Gap
- HgIBr: 2.7 eV
- Bi4O5I2: 2.18 eV
- NbI5: 1.0 eV
- Ba1.8H2.6I: 3.1 eV
- CsMoO3(IO3): 3.1 eV
- AsI3: 2.08 eV